With a gap of around 4.95 eV, NaH₃(SeO₃)₂ is a wide-gap material.

Ba1.8H2.6I's gap is 3.1 eV.